La₃Se₄ has no bandgap: it is a metal.

What is the bandgap of La₃Sn₅? It has none, as it is a metal.

La₄FeSb₂S₁₀'s bandgap is 1.0 eV.

The conduction band of LaTiO₃ lies 0.2 eV above its valence band.